Experimental results

formula, source, unit cell
"Ba(AuS)2 (I41/amd, 293 K)", measured, "a = 6.39 Å, c = 12.787 Å"
As2Pt (Pa-3), measured, "a = 5.968 Å, 17.71 Å³ per atom"
"ErCo2B2C (I4/mmm, 295 K)", measured, c = 10.59 Å
"C6H11O3N3 (P21, 296 K)", measured, 9.46 Å³ per atom
NbGe2 (P6422), measured, "a = 4.973 Å, c = 6.787 Å"
Ba2ZnO3 (C2/c), measured, 17.36 Å³ per atom
SiO2 (Fmmm), measured, "a = 13.533 Å, b = 17.651 Å, c = 17.925 Å, 19.82 Å³ per atom"
Zn0.95Mg0.05O (P63mc), measured, "a = 3.251 Å, c = 5.207 Å"
"Eu6UO12 (R-3, powder)", measured, c = 9.601 Å
"TmAgTe2 (P-421m, powder, low-temperature tetragonal)", measured, "a = 7.091 Å, c = 4.526 Å"
Mg2ZnSb2 (P-3m1), measured, "a = 4.448 Å, c = 7.205 Å"
"Sr2NaIO6 (P21/c, powder, 293 K)", measured, "a = 5.76 Å, b = 5.776 Å, c = 9.974 Å"
"UFe6Ga6 (Immm, powder)", measured, b = 8.548 Å
ScB4Os3 (Cmcm), measured, "a = 2.95 Å, b = 11.797 Å, c = 9.819 Å, 10.68 Å³ per atom"
Eu3OsO7 (Pna21), measured, "a = 14.739 Å, b = 7.414 Å, c = 10.703 Å, 13.29 Å³ per atom"
"AlPO4 (P2/c, 300 K)", measured, 12.82 Å³ per atom